Table 8. Gap of some solids
Material	E_g (eV)
Bi2Te2S	0.22
Si2Sb2Te5	0.62
Rb2TeBr6	2.19
Te2Br	0.6